For triniobium octabromide, $E_g$ = 0.37 eV.

$E_g$(sodium bromate (NaBrO3)) = 4.85 eV.

The valence and conduction bands of cadmium bromide (CdBr2) are separated by approximately 4.5 eV.

With a band gap of approximately 3.4 eV, tin dibromide (SnBr2) is a wide-gap material.